{"formula": "SrAl4 (I4/mmm): Wave vector eta of the incommensurate charge-density-wave lattice modulation q = (0, 0, eta) in SrAl4 with 20% of Sr replaced by Ba, up from 0.097 in undoped SrAl4", "source": "measured", "value [reciprocal lattice units (2 pi/c)]": 0.18}